- BPH4NO4F (P213, 293 K): unit cell (measured) a = 7.59 Å, 9.1 Å³ per atom
- Y3Co3.25Al0.75 (Cmcm, 295 K): unit cell (measured) a = 4.09 Å, b = 10.17 Å, c = 12.93 Å
- RbSm2Ag3Se5 (Cmcm, 153 K): unit cell (measured) a = 4.32 Å, b = 15.23 Å, c = 17.42 Å
- CaSiO3 (P-1): unit cell (measured) 12.6 Å³ per atom
- C11H8BrN3O (P-1, 120 K): unit cell (measured) a = 5.84 Å, b = 7.33 Å, c = 13.34 Å
- CoH3CPO4 (Pna21): unit cell (measured) a = 17.41 Å, b = 4.79 Å, c = 5.66 Å, 11.8 Å³ per atom
- Cs2PdP2Se6 (C2/c): unit cell (measured) a = 12.97 Å, b = 8.33 Å, c = 13.06 Å
- YMnNi4 (F-43m, polycrystal): unit cell (measured) a = 6.97 Å